Going from ScNb(PbO3)2 to ScV0.5P0.5O4, the bandgap rises from 3.2 eV to 3.46 eV.

With a bandgap of 5.0 eV, Sr(SbO3)2 is a wide-gap material.

Ag3Sb is a metallic conductor, and has no bandgap.